Laboratory data

[measured] LiAlO2 (P41212, by nuclear magnetic resonance, on a single crystal, for Li): field gradient asymmetry = 0.69
[measured] CaTiO3 (Pnma, by solid-state nuclear magnetic resonance, on a powder, for Ca): field gradient asymmetry = 0.75
[measured] MoS2 (P63/mmc, by magic-angle-spinning NMR, on a powder, for Mo): field gradient asymmetry = 0.01
[measured] SrSO4 (Pnma, give or take 0.1, by solid-state NMR, for S): field gradient asymmetry = 0.84
[measured] CaMg(SiO3)2 (C2/c, by magic-angle-spinning NMR, on a powder, for Mg): field gradient asymmetry = 0.75